Table 4. Band gap of some solids
Material	E_g (eV)
Cs2FeP2Se6	2.02
HfS1.36Se0.64	1.66
PdSSe	0.65
Nb3Se12I	0.2